Forbidden gap
- SnS1.88Se0.12: 2.01 eV
- Tl4SnSe4: 1.5 eV